rubidium hexaiodoplatinate (Rb2PtI6)
Energy gap: 1.33 eV

mercury(II) bromide iodide
Energy gap: 2.7 eV

niobium pentaiodide
Energy gap: 1.0 eV

rubidium hexaiodotellurate (Rb2TeI6)
Energy gap: 1.43 eV